Take the band gap of KNiF₃ to be 6.2 eV.

The accepted value for the band gap of SbF₃ is 4.3 eV.